TiO2 (rutile) is known to have a band gap of about 3.0 eV.

The conduction band of Na2Ti6O13 lies 3.5 eV above its valence band.

TiN is a metallic conductor, and has no band gap.

Nb0.875Ti0.125 is a metal (E_g = 0 eV).

Take the band gap of Ba0.6Sr0.4TiO3 to be around 3.1 eV.

The band gap in Ti0.99Sn0.01O2 amounts to about 3.32 eV.